SrSn0.8Al0.2O3 is characterized by a band gap of about 4.0 eV.

The accepted value for the band gap of V5O9 is around 0.2 eV.

The band gap of TmCrO3 is 3.29 eV.

HoNbO4 possesses a band gap of 4.93 eV.

CsVO3 possesses a band gap of approximately 3.1 eV.

For Bi2InTaO7, Eg = 2.81 eV.